Experimental results

When HoMn2Si2 (I4/mmm) is measured, the unit cell is a = 3.91 Å, c = 10.42 Å, 15.9 Å³ per atom.

Researchers measured V0.6Ti0.4 (Im-3m) and found that its unit cell is a = 3.13 Å.